V3Ni has no band gap: it is a metal. With a band gap of around 1.8 eV, nickel chromite is a semiconductor. Ni(CN)2's band gap is 2.0 eV. What is the band gap of NiC2(SN)2? It is 2.5 eV.